Mn5SiB2 is a metal, with no band gap.

How wide is the band gap in Mn3TeO6? It's approximately 2.6 eV.

Another example is KMnCuTe2, with a band gap of around 0.95 eV.

Consider Yb(MnSb)2, which has a band gap of around 0.4 eV.